LaCo9Si4
Gap: 0 eV

cobalt diarsenide
Gap: 0.35 eV

La(CoB)2
Gap: 0 eV

YbIn5Co
Gap: 0 eV

Co2Nb
Gap: 0 eV

TiCo
Gap: 0 eV